The gap in Cu0.675Ga0.62Ge0.365S2 amounts to 2.24 eV. The gap of Ge2Ir2La is 0 eV, as it is metallic. Take the gap of LiLa3GeS7 to be about 3.02 eV. V2GeN has no gap: it is a metal.